PdSn has no band gap: it is a metal.

CuPd is a metal, with no band gap.

TmSbPd's band gap is 0.09 eV.

PdSSe is a semiconductor whose band gap is about 0.65 eV.

La₃Pd₄Ge₄ is a metallic conductor, and has no band gap.

For LuPd₂Si₂, the band gap is zero.